Ti (P63/mmc, polycrystal, 295 K) | experimental | Poisson's ratio 0.32
Ti (P63/mmc, polycrystal, 293 K) | experimental | Poisson's ratio 0.32
NaI (Fm-3m) | experimental | Poisson's ratio 0.27
NiAl (Pm-3m) | experimental | Poisson's ratio 0.32
Si (Fd-3m, film) | experimental | Poisson's ratio 0.22
TaSi2 (P6422, 295 K) | experimental | Poisson's ratio 0.19
CrCoNi (Fm-3m) | experimental | Poisson's ratio 0.29
Ho (P63/mmc, polycrystal, 295 K) | experimental | Poisson's ratio 0.23
Si3N4 (Fd-3m, ceramic, cubic spinel (gamma)) | experimental | Poisson's ratio 0.18
MgAg0.97Sb (I-4c2, 98% dense) | experimental | Poisson's ratio 0.37
Ag (Fm-3m) | experimental | Poisson's ratio 0.38
Mg3Sb1.99Te0.01 (P-3m1) | experimental | Poisson's ratio 0.34